Energy gap
- Ge0.969Ga0.026Mo0.005O2: 4.6 eV
- PbGa₂S₄: 2.38 eV
- Ba₂GdInSe₅: 2.24 eV
- CsHgGdSe₃: 2.54 eV
- Y₂GdSbO₇: 2.44 eV
- GdTe: 0 eV
- GdPt₃Si: 0 eV
- GdMo₆Se₈: 0 eV
- GdPdBi: 0.08 eV
- KGd(WO₄)₂: 4.3 eV